| compound | highest zone-centre phonon [cm⁻¹], lab-measured |
|---|---|
| Cs3Bi2Br9 (P-3m1, powder, trigonal (I), 300 K) | 192 |
| BaBiO3 (C2/m, monoclinic distorted perovskite) | 570 |
| WSSe (P3m1, monolayer, Janus 2H-type monolayer, 298 K) | 420 |
| ZnWO4 (P2/c) | 906.9 |
| NaV(SiO3)2 (C2/c, powder, 295 K) | 1042 |
| YbFe4Sb12 (Im-3) | 267 |
| Li4GeO4 (Cmcm, powder) | 762.1 |
| GeV4S8 (F-43m, cubic lacunar spinel, 100 K) | 454.9 |
| GdAl3(BO3)4 (R32, powder) | 1352 |
| Sm2(CN2)3 (C2/m) | 2023 |
| Co0.95Zn0.05Fe2O4 (Fd-3m) | 686 |
| RbAgC2 (P4/mmm, powder) | 1961 |